Nb2Se3 is metallic, so its band gap is 0 eV.

The conduction band of GaV4Se8 lies 0.17 eV above its valence band.

Ba3In2Ag2Se2O5 is characterized by a band gap of about 1.44 eV.

The conduction band of SnS0.1Se0.9 lies 0.86 eV above its valence band.